YFe4P12
Band gap: 0 eV

PdPAs
Band gap: 0.45 eV

CsCuPSe3
Band gap: 2.44 eV

LiMgP0.83V0.17O4
Band gap: 3.9 eV

Li3GaP2
Band gap: 2.18 eV

ZnPS3
Band gap: 3.4 eV

lead thiohypodiphosphate (Pb2P2S6)
Band gap: 2.57 eV

Cu6PS5Br
Band gap: 2.2 eV

dimanganese phosphide (Mn2P)
Band gap: 0 eV

La6Ni6P17
Band gap: 0 eV